Bandgap
- sodium iodide: 5.9 eV
- antimony triiodide (SbI₃): 2.3 eV
- Bi₄BrI₃O₄: 1.78 eV
- niobium(V) iodide: 1.0 eV